Table 7. Bandgap of some solids
Material	Eg (eV)
SiAs	1.45
CdSnAs2	0.26
LaRu4As12	0
K3Ta2AsS11	2.21